| Compound | Eg (eV) |
|---|---|
| EuAuIn | 0 |
| Ba2BiInSe5 | 1.4 |
| EuRhIn | 0 |
| CoIn8Y2 | 0 |
| NaInS1.5Se0.5 | 2.89 |
| CdIn2Se2S2 | 1.95 |